Ge₃Bi₂Te₆ has a 0.24 eV bandgap.

LiGa0.55In0.45Te2 is a semiconductor. Its bandgap is approximately 1.84 eV.

Going from Cs₂TeBr₄I₂ to GaSe0.7Te0.3, the bandgap rises from 1.73 eV to 1.79 eV.

Pd1.25Te2 is metallic, so its bandgap is 0 eV.

What is the bandgap of Bi0.6Sb1.4Te3? It is 0.18 eV.

PbFe₂Te₄ has a 0.55 eV bandgap.

Ag₂SnTe₃ is characterized by a bandgap of 0.08 eV.

Sn1.03Te is a narrow-gap material. Its bandgap is 0.21 eV.

For tin(II) telluride, Eg = 0.18 eV.